Values from experiment

| compound | value [%], measured |
|---|---|
| TaTe4Ir (Pmn21, 295 K): Contraction of the in-plane lattice constant b (across the chains) of TaIrTe4 between ambient pressure and 23.3 GPa of quasi-hydrostatic pressure (not biaxial strain), relative to the ambient value; positive means shorter | 5.3 |
| ZrCoH3 (Cmcm, powder): Share of the deuterium atoms that sit on the minority 8e interstitial site with 30% of Co replaced by Ni (ZrCo0.7Ni0.3D3); down from 3.8% without Ni | 2.5 |
| ZrN (Fm-3m, film): Excess of the stress-free cubic lattice parameter of (Zr,Ti)N solid-solution coatings over Vegard's linear interpolation between ZrN and TiN (positive = larger than Vegard); lower end of the reported range of about 0.4-0.7%, Ti fractions not stated | 0.4 |
| Al2CuO4 (Fd-3m): Share of the Cu ions on octahedral sites (spinel inversion) with all the Al of CuAl2O4 replaced by Ga (x = 1), against 34% at x = 0 | 84 |
| InP (F-43m, film): Relative change of the InP lattice constant on doping with about 1e20 Te atoms per cm3 (approximate; positive = expansion; the Te site was not determined) | 0.15 |
| C (Fd-3m, film, 20 K): Share of the one unpaired electron (spin 1/2) of the neutral substitutional phosphorus donor in diamond (D2d symmetry) that sits on the P atom itself, mostly in its 3p orbital, derived from the measured 31P hyperfine splitting | 12.2 |
| Pt (Fm-3m, polycrystal): Size misfit (1/a)(da/dx) of Au in Pt, x being the atomic fraction of Au, from the lattice constants of pure Pt and Pt with 5.0 at% Au; positive means the lattice expands | 3.12 |
| ZnGeN2 (Pna21, powder): Orthorhombic distortion (b/2 - a/sqrt3)/(a/sqrt3) reached by ZnGeN2 with well-ordered Zn and Ge (Pna21); it rises to this plateau from 0 in the cation-disordered wurtzite structure | 2.223 |
| AlN (Fm-3m, powder): Volume decrease on going from wurtzite AlN to rocksalt AlN under pressure at room temperature (transition onset 22.9 GPa), as a percentage of the wurtzite volume; positive means rocksalt is denser | 17.9 |
| LiCaMgSiN3 (C2/m): Increase in unit-cell volume when 6% of the Ca is replaced by Sr, relative to the Sr-free crystal (positive means expansion) | 0.8 |
| CuBiSeO (P4/nmm, polycrystal, 295 K): Shortening of the Cu-chalcogen bond when all the Se in BiCuSeO is replaced by S (BiCuSeO to BiCuSO; positive means shorter) | 3.9 |
| LiNbO3 (R3c): Approximate share of Er dopant atoms that substitute on the Nb site, most of the Er being on the Li site (Er concentration not stated) | 30 |
| GdMgAg (P-62m, polycrystal): magnetoresistance in 14 T at the Curie temperature (about 39 K) | -55 |
| MoWS4 (P-6m2, nanostructure, 1 layer): Degree of alloying around W atoms in a monolayer of nominal Mo0.5W0.5S2 (58% W in the imaged area) cleaved from a crystal grown at 980 degC: the observed share of Mo among a W atom's six nearest metal neighbours, divided by the share for random mixing. 100% is random, less means clustering of like atoms, and more means a preference for Mo-W pairs. No ordered pattern was found | 100 |
| SnS2 (P-3m1): Shortening of the Sn-S bond in SnS2 when pressure is raised from 0.664 to 9.78 GPa; positive means the bond gets shorter | 2.1 |
| V (Im-3m, (110) face): Change in the spacing between the first and second atomic layers at the clean V(110) surface, in % of the bulk interlayer spacing (negative is a contraction; the uncertainty is as large as the value) | -0.93 |
| SiB3 (Imma, 100 K): Change in the B4-B4 bond between neighbouring B12 icosahedra (1.7169 to 1.7197 Å) when Ge replaces 19.4% of the Si atoms (not B) in β-SiB3; positive is longer | 0.16 |
| Te2Pd (P-3m1, in the basal plane, 300 K): In-plane resistivity of PdTe2 at 300 K under 2.49 GPa of hydrostatic pressure, as a percentage of its ambient-pressure value (approximate; the resistivity falls smoothly as pressure rises) | 80 |
| RuO2 (P42/mnm): Relative change of the specific-heat Debye temperature of RuO2 on doping with 4.5% Nb, against undoped RuO2; positive means an increase | 7.4 |
| Ca(FeAs)2 (I4/mmm, powder): Increase of the tetragonal lattice constant a, relative to undoped CaFe2As2, when 8.2% of the Fe is replaced by Co (positive means expansion) | 0.1 |
| GaAgO2 (R-3m, 3-layer polytype, powder, 295 K): Relative contraction of the c lattice constant (hexagonal axes) of delafossite AgGaO2 when hydrostatic pressure rises from 1.7 to 9.7 GPa at room temperature (positive means c shrinks) | 0.94 |
| Sb2Te3 (R-3m, powder, 8 K): Relative decrease of the hexagonal lattice constant c of the rhombohedral phase on compression from near ambient pressure to about 9 GPa, at about 8 K; positive means contraction | 3.9 |
| CdO (Fm-3m, film): Relative widening of the optical (absorption-edge) gap of a CdO film after 30 min of annealing in hydrogen, against a non-hydrogenated film: about +3% (positive = wider). Attributed to the Burstein-Moss shift; the amount and site of H are not stated in the abstract | 3 |
| MgO (Fm-3m, (100) face): Rumpling of the clean MgO (001) surface: height difference between top-layer O and Mg as a percentage of the bulk interlayer spacing (positive is O outward), uncertainty 1.0 | 0.5 |